For strontium metaplumbate, E_g = 1.76 eV. What is the band gap of Pb2Pd? It has none, as it is a metal. PbSb2S4 is a semiconductor whose band gap is 1.13 eV. What is the band gap of ScNb(PbO3)2? It is 3.2 eV.